compound	Vickers hardness (lab-measured) [GPa]
TiB2 (P6/mmm)	32
ScRh3B0.75C0.25 (Pm-3m)	8.9
VCrNbTaWB5 (Cmcm, 99.5% dense, load 0.98 N)	37
TaCo2B3 (Pnma)	22